{"formula": "CuCSN (R3m, 3-layer polytype, powder)", "source": "measured", "highest zone-centre phonon [cm⁻¹]": 2173}
{"formula": "C10H8N3O6V (C2)", "source": "measured", "highest zone-centre phonon [cm⁻¹]": 3160}